Values from experiment

NBr3O4F10 (P21212) | experimental | unit cell a = 8.884 Å, b = 15.136 Å, c = 8.309 Å, 15.52 Å³ per atom